Another example is TlBr, with a band gap of about 2.68 eV.

TlSe possesses a band gap of 0.74 eV.

Tl0.9In0.9Sn0.1Se2 exhibits a band gap of 1.66 eV.

Tl7Sb2 is a metal ($E_g$ = 0 eV).

The accepted value for the band gap of Tl2Sn2S5 is 1.17 eV.

With a band gap of 2.45 eV, TlGaS2 is a semiconductor.

For Nb3Tl, the band gap is zero.

Bi6Tl3 has a band gap of 0 eV. It is a metal.

Tl6SeI4 is a semiconductor with a band gap of 1.86 eV.

TlInTe2 has a 0.86 eV band gap.